It takes 0.39 eV to lift an electron across the band gap of Gd2CCl2.

Gd2SO2 exhibits a band gap of 4.6 eV.